It takes 1.71 eV to lift an electron across the gap of SiP.

How wide is the gap in NaGe₃P₃? It's 2.06 eV.